Experimental results

- H10PtC2N2Cl2 (P21/c, 293 K): unit cell (measured) 10.75 Å³ per atom
- Ho3SbO3 (C2/m, 293 K): unit cell (measured) 18.28 Å³ per atom